ThPt₂B₂C has a band gap of 0 eV. It is a metal. ThTl₃ is a metal (Eg = 0 eV). ThGa₂ is metallic, so its band gap is 0 eV. The band gap of ThRh₃ is 0 eV, as it is metallic.